Reported measurements

- Zn0.97Mg0.03O (P63mc, doped, wurtzite): unit cell (measured) a = 3.25 Å, c = 5.211 Å
- Gd3CCl3 (I4132): unit cell (measured) a = 10.734 Å, 22.09 Å³ per atom
- K3AlP2 (P-1): unit cell (measured) 29.67 Å³ per atom
- LuIr2 (Fd-3m): unit cell (measured) a = 7.46 Å, 17.30 Å³ per atom
- NbFeSb (F-43m, ceramic, half-Heusler): unit cell (measured) a = 5.95 Å
- P2W (C2/m): unit cell (measured) 14.60 Å³ per atom
- AgO (C2/c): unit cell (measured) 13.31 Å³ per atom
- C3HN (C2/c, 153 K): unit cell (measured) 13.50 Å³ per atom
- La5CoRe3O16 (P-1): unit cell (measured) 12.95 Å³ per atom
- CaIrO3 (Pnma, powder, 295 K): unit cell (measured) a = 5.593 Å, b = 7.677 Å, c = 5.35 Å
- ScP3O9 (I-43d): unit cell (measured) a = 14.39 Å, 14.33 Å³ per atom
- TlH12C4Br4N5 (P21/c, 293 K): unit cell (measured) 13.97 Å³ per atom
- Tb2O2S (P-3m1, powder): unit cell (measured) c = 6.628 Å
- KBrO4 (Pnma): unit cell (measured) a = 8.93 Å, b = 5.921 Å, c = 7.488 Å, 16.50 Å³ per atom
- Cs4Ti3S14 (C2/c, 153 K): unit cell (measured) a = 21.329 Å, b = 8.415 Å, c = 13.678 Å
- Rb2S (Fm-3m): unit cell (measured) a = 7.65 Å, 37.31 Å³ per atom
- LiNb3O8 (P21/c): unit cell (measured) 11.40 Å³ per atom
- PrNi2P2 (I4/mmm): unit cell (measured) a = 3.952 Å, c = 9.493 Å
- Nb8Cu2O21 (C2/m, 223 K): unit cell (measured) a = 10.533 Å, b = 6.431 Å, c = 10.173 Å
- V5B6 (Cmmm): unit cell (measured) b = 21.25 Å
- Li3Sb (Fm-3m): unit cell (measured) a = 6.559 Å, 17.64 Å³ per atom
- C8H3N2O2 (P21, 100 K): unit cell (measured) 10.83 Å³ per atom
- LiVI2O8 (P21/c, 290 K): unit cell (measured) 13.16 Å³ per atom
- In6Se7 (P21/m): unit cell (measured) a = 9.433 Å